Eg(CsAu(IO3)4) = 2.6 eV. EuAuSb is a metal, with no gap. Rb2Au2I6 possesses a gap of around 1.11 eV. EuAu5 has no gap: it is a metal. LaIn4Au2 is a metal, with no gap. What is the gap of AuZn3? It has none, as it is a metal. For CeAuSb2, the gap is zero. What is the gap of NdAl4Ge2Au? It has none, as it is a metal. For Cu3Au, the gap is zero. LaAl3Au is a metal, with no gap.